MgNi3C is metallic, so its forbidden gap is 0 eV.

MgBi2O6 (Eg = 1.8 eV) is a semiconductor.

The forbidden gap of Mg2PN3 is approximately 5.0 eV.

MgB7 has a 1.9 eV forbidden gap.

Hg3Mg5 is a metal, with no forbidden gap.

LiMgP exhibits a forbidden gap of approximately 2.43 eV.

For MgO, the forbidden gap is 7.8 eV.

The accepted value for the forbidden gap of MgGeO3 is about 5.68 eV.

Mg3As2 is a semiconductor whose forbidden gap is 2.6 eV.

Take the forbidden gap of BaMgF4 to be approximately 9.5 eV.